Consider Y2Ir2O7, which has a bandgap of 0.4 eV. Bi2O2NCN is a semiconductor. Its bandgap is 1.8 eV. As2O3 is known to have a bandgap of 4.0 eV. Li2O2 is a semiconductor. Its bandgap is 3.0 eV.